| Crystal | Eg (eV) |
|---|---|
| RbTaGeS5 | 1.92 |
| Rb2Hg6S7 | 1.55 |
| Rb3AuP2Se8 | 2.22 |
| RbZn2BO3Cl2 | 6.26 |